The band gap of KHgC4 is 0 eV, as it is metallic. Dicerium tricarbide is metallic, so its band gap is 0 eV. What is the band gap of LiC12? It has none, as it is a metal. Ni(CN)2 is a semiconductor whose band gap is 2.0 eV.